lanthanum sesquiselenide
Bandgap: 2.3 eV

Ge2SeS
Bandgap: 1.28 eV